For Ba₃SiSe₅, E_g = 2.58 eV.

The conduction band of AgIn₅Se₈ lies about 1.1 eV above its valence band.

Take the band gap of GaSe to be 2.05 eV.

Take the band gap of Ga0.85In0.15Se to be 1.89 eV.

For Cu₃YSe₃, the band gap is around 0.88 eV.

SnS0.34Se1.66 is characterized by a band gap of around 1.41 eV.